Values from experiment

| compound | unit cell, measured |
|---|---|
| H4C6SBr2O2 (Cc, 100 K) | 13.72 Å³ per atom |
| KTa0.63Nb0.37O3 (Pm-3m) | a = 3.996 Å |
| Re0.79Fe0.21 (P63/mmc) | a = 2.716 Å, c = 4.379 Å |
| CdP2O6 (C2/c, 296 K) | 13.41 Å³ per atom |
| Na6Ge2S7 (C2/c) | a = 9.094 Å, b = 10.437 Å, c = 15.464 Å |
| Re7Ta3 (I-43m, cubic alpha-Mn structure, 300 K) | a = 9.622 Å |
| Ba3CrN3 (P63/m) | a = 8.201 Å, c = 5.497 Å |
| Gd2Be2GeO7 (P-421m, powder, 300 K) | a = 7.448 Å, c = 4.82 Å |
| NaLiTe (Pnma) | a = 7.74 Å, b = 4.624 Å, c = 8.406 Å, 25.07 Å³ per atom |
| La2(WO4)3 (C2/c, polycrystal, 93% dense) | a = 7.876 Å, b = 11.836 Å, c = 11.654 Å |
| KPb2 (P63/mmc) | a = 6.66 Å, c = 10.76 Å, 34.44 Å³ per atom |
| Ce0.75Zr0.25O2 (P42/nmc) | a = 3.769 Å, c = 5.324 Å |
| BeAl2O4 (Pnma) | a = 9.415 Å |
| K2Se3 (Cmc21) | a = 7.692 Å, b = 10.408 Å, c = 7.717 Å, 30.89 Å³ per atom |
| SnH4(NF)2 (C2/m, powder) | b = 3.254 Å |
| V2AlC (P63/mmc, powder) | a = 2.918 Å |
| C17H8 (P21/c, 100 K) | 9.23 Å³ per atom |
| LuMn2Ge2 (I4/mmm, 300 K) | a = 3.939 Å, c = 10.809 Å |
| KTcO4 (I41/a) | a = 5.63 Å, c = 12.867 Å |
| Ba3NbFe3Ge2O14 (P321, powder, 295 K) | a = 8.607 Å, c = 5.269 Å |
| BaSe (Fm-3m) | a = 6.6 Å |
| La0.49Sr1.51V0.49Mo1.51O6 (Pnma, nearly cubic perovskite refined as orthorhombic, 300 K) | a = 5.588 Å, b = 7.903 Å, c = 5.614 Å |
| K2WO4 (C2/m) | 18.36 Å³ per atom |
| Cu3Sb0.86Ge0.14Se4 (I-42m, 98.3% dense) | a = 5.644 Å, c = 11.242 Å |